Values from experiment

| compound | unit cell, measured |
|---|---|
| HfV2 (Fd-3m, polycrystal) | a = 7.388 Å |
| Sr3FeRuO7 (I4/mmm, 1.7 K) | a = 3.919 Å, c = 20.415 Å |
| In6Ge2PtO9 (Fm-3m) | a = 10.06 Å |
| Gd6FeBi2 (P-62m, polycrystal, 295 K) | a = 8.366 Å, c = 4.243 Å |